Lanthanum(III) bromide (LaBr3) (E_g = 5.3 eV) is an insulator.

The accepted value for the gap of Cs2SnCl5.11Br0.89 is around 4.42 eV.

Bismuth sulfide bromide is known to have a gap of approximately 1.88 eV.

Mercury(II) bromide iodide has a 2.7 eV gap.

The accepted value for the gap of TlPb2Br3I2 is 2.53 eV.

Triniobium octabromide (Nb3Br8) and Cs2SnCl2.35Br3.65 have gaps of 0.37 and 3.4 eV, respectively.

For rubidium bromide, the gap is 7.4 eV.

Consider CsPbBr2.7Cl0.3, which has a gap of 2.36 eV.

Cs2SnGeBr6 has a gap of 1.9 eV.